Cu2.09Zn1.06Ge0.95Se4's band gap is around 1.31 eV.

Cu is a metallic conductor, and has no band gap.

It takes about 2.24 eV to lift an electron across the band gap of SrScCuS3.

LaNi4Cu is a metal (Eg = 0 eV).

CuAlBr3Cl has a 4.39 eV band gap.

Cu3DyS3 is known to have a band gap of 1.6 eV.